Ru₂UZn₂₀
Forbidden gap: 0 eV

RbZn₄As₃
Forbidden gap: 0.58 eV

Zr₃Al₃C₅
Forbidden gap: 0 eV

zirconium trisulfide
Forbidden gap: 2.1 eV